Values from experiment

## LiSi2N3 (Cmc21, of conduction, which may include making defects, for Li)
Lab-measured results
migration barrier: 0.663 eV

## LiF (Fm-3m, for intrinsic diffusion, which includes making the defects, above 830 K, by nuclear magnetic relaxation, on a single crystal, for F)
Lab-measured results
migration barrier: 2.2 eV

## CdF2 (Fm-3m, for the motion of fluorine vacancies, from room temperature to 773 K, from the ionic conductivity, for F)
Lab-measured results
migration barrier: 0.44 eV

## SrTiO3 (Pm-3m, for the hopping of isolated oxygen vacancies, from anelastic relaxation spectra, for O)
Lab-measured results
migration barrier: 0.6 eV

## LiBH4 (Pnma, of conduction, which may include making the defects, by impedance spectroscopy, on a pressed pellet, for Li)
Lab-measured results
migration barrier: 0.68 eV